The band gap of ScPd2Sn is 0 eV, as it is metallic. What is the band gap of ScCuS2? It is 2.05 eV. The band gap of scandium(III) iodate (Sc(IO3)3) is 4.52 eV. With a band gap of approximately 1.86 eV, Cu3ScS3 is a semiconductor. Scandium has a band gap of 0 eV. It is a metal. ScNb(PbO3)2's band gap is 3.2 eV.